LuGa3 is a metal (Eg = 0 eV). LuCoC2 has no band gap: it is a metal. What is the band gap of LuGa5Co? It has none, as it is a metal. LuAl3 has a band gap of 0 eV. It is a metal. Take the band gap of LuI3 to be about 4.2 eV. It takes 3.64 eV to lift an electron across the band gap of Lu0.5Dy0.5VO4. How wide is the band gap in Lu0.5Ho0.5VO4? It's about 3.68 eV. LuAu has no band gap: it is a metal. Lu0.5Yb0.5VO4's band gap is 3.66 eV. LuH2 is a metal, with no band gap.